The valence and conduction bands of Al0.08In1.92Se3 are separated by 1.8 eV. AgIn0.95Sn0.05O2 and NaInS2 have band gaps of 2.05 and 2.3 eV, respectively. The band gap of Pd2ZrIn is 0 eV, as it is metallic.